MnO (Fm-3m, 298.15 K) by measurement -> heat capacity 45.4 J/(mol K)
B4C (R-3m, 298.15 K) by measurement -> heat capacity 52.8 J/(mol K)